Table 3. Bandgap of some solids
Material	Eg (eV)
NaInS1.5Se0.5	2.89
Eu3InP3	0.5
InTlSnS4	1.8
indium(II) sulfide	1.9
In0.4Ga1.6HgSe4	1.99
Ce3PdIn11	0